Laboratory data

Researchers measured H11C6IN2O (P21/c, 150 K) and found that its unit cell is 10.6 Å³ per atom.

Researchers measured Ba2MnTeO6 (Fm-3m, powder, 100 K) and found that its unit cell is a = 8.21 Å.

When Cu0.75Co0.25Fe2O4 (Fd-3m, 298 K) is measured, the unit cell is a = 8.4 Å.

Researchers measured Mo0.7Ta0.3Se2 (R3m, 3-layer polytype) and found that its unit cell is a = 3.34 Å, c = 19.13 Å.

When HoPO4 (I41/amd) is measured, the unit cell is a = 6.88 Å, c = 6.02 Å, 11.9 Å³ per atom.

When CaPtSi3 (I4mm, powder, 298 K) is measured, the unit cell is a = 4.22 Å.

Researchers measured Pb8Sr(Si2O7)3 (R-3c, powder) and found that its unit cell is a = 10.09 Å, c = 38.72 Å.

Researchers measured CsGaS2 (C2/c, powder) and found that its unit cell is a = 10.62 Å, b = 10.62 Å, c = 16.17 Å.

When ZnC2O6 (C2/c) is measured, the unit cell is 13.9 Å³ per atom.

Researchers measured Mo3Ir (Pm-3n) and found that its unit cell is a = 4.97 Å.

Researchers measured NaY(WO4)2 (I41/a, 300 K) and found that its unit cell is c = 11.29 Å.

When Cr0.8V0.2O2 (P42/mnm) is measured, the unit cell is a = 4.47 Å, c = 2.9 Å.

Researchers measured KSbF6 (P42/mcm) and found that its unit cell is a = 5.16 Å, c = 10.07 Å.

Researchers measured Co5PB2 (I4/mcm, powder) and found that its unit cell is a = 5.42 Å, c = 10.2 Å.

Researchers measured Ba3Y4O9 (R3, powder, 293 K) and found that its unit cell is a = 6.11 Å, c = 25.19 Å.

Researchers measured Cu0.1HfSe2 (P-3m1) and found that its unit cell is a = 3.75 Å, c = 6.16 Å.